Values from experiment

Measurements on Cu2Ga0.01Ge0.99Se3 (Imm2, 295 K) yield a linear thermal expansion coefficient of 8.87 10⁻⁶/K.